What is the band gap of Zr₄Pd₂O? It has none, as it is a metal.

LaCrO₃ exhibits a band gap of around 3.21 eV.